Some typical values of the band gap are 2.58 eV for Ba3Sc2Ag2Se2O5 and 0.41 eV for Hg0.85Mn0.15Se.